| Compound | Eg (eV) |
|---|---|
| Sn3PO5F | 3.62 |
| GaInO3 | 3.3 |
| SrRuO3 | 0 |
| SrCrO4 | 2.44 |
| Hg(CNO)2 | 4.4 |
| Al2SiO5 | 9.4 |